With a bandgap of around 3.28 eV, Gd2MoO6 is a wide-gap material. Mo4P3 is a metallic conductor, and has no bandgap. Mo3Re is a metallic conductor, and has no bandgap. What is the bandgap of MoAs2? It has none, as it is a metal.